SbSI has a band gap of about 1.84 eV.

The accepted value for the band gap of PdS2 is 0.7 eV.